NpNiSi₂ is a metal, with no band gap. For NiPtSi, the band gap is zero.